CsNbWO6 is a wide-gap material with an energy gap of 3.5 eV.

V5O9 is a narrow-gap material. Its energy gap is 0.2 eV.

Sr2ZnGe2OS6 is characterized by an energy gap of around 3.3 eV.

The accepted value for the energy gap of RbVO3 is 3.1 eV.

Eu2CuO4 has a 1.7 eV energy gap.

With an energy gap of 2.48 eV, PbSbO2I is a semiconductor.